$E_g$(CrNbO4) = 2.39 eV.

The band gap in Cr2O3 amounts to approximately 3.4 eV.

What is the band gap of GdCrO3? It is around 3.21 eV.

For Rb2Cr3As3, the band gap is zero.

For CrSb, the band gap is zero.

Cr5B3 is metallic, so its band gap is 0 eV.

$E_g$(CrVO4) = 2.6 eV.

The band gap in HgCr2S4 amounts to approximately 1.4 eV.

The accepted value for the band gap of YCrB4 is about 0.2 eV.

Cr has no band gap: it is a metal.